NiF2 is characterized by a band gap of 9.0 eV.

What is the band gap of C16H22Br6F2N2Sn? It is 2.58 eV.